Ca5As2(NH)2 possesses a band gap of around 2.01 eV. Cd2NF is a semiconductor whose band gap is 2.48 eV. LaZrO2N exhibits a band gap of approximately 2.8 eV. The band gap of MgSnN2 is about 2.3 eV. The accepted value for the band gap of MnAs3H4S6N is approximately 2.08 eV. The conduction band of NaH4C3N3O4 lies approximately 5.06 eV above its valence band. Another example is Li0.5Zn0.5Ge1.5Ga0.5N3, with a band gap of 3.27 eV. Mn3AlN has no band gap: it is a metal. CaSiN2 (orthorhombic) has a 4.16 eV band gap. The accepted value for the band gap of ZnCN2 is about 4.32 eV.